Re3B is metallic, so its band gap is 0 eV. Take the band gap of Ga4B2O9 to be 4.46 eV. Diiron boride has a band gap of 0 eV. It is a metal. Boron phosphide (BP) exhibits a band gap of approximately 2.0 eV. YOs3B2 has a band gap of 0 eV. It is a metal. B6Si has a band gap of 0.5 eV. Consider Ca2BN2Cl, which has a band gap of about 3.99 eV. Tantalum monoboride is a metal, with no band gap. CeB2Rh2C has no band gap: it is a metal. The band gap of YCo3B2 is 0 eV, as it is metallic.